The band gap in hexavanadium tridecaoxide (V6O13) amounts to 0.12 eV.

V3As is metallic, so its band gap is 0 eV.

V3Re has a band gap of 0 eV. It is a metal.

The band gap of vanadium(V) oxide (2.24 eV) is narrower than that of holmium orthovanadate (HoVO4) (3.79 eV).

LaVSb3 is metallic, so its band gap is 0 eV.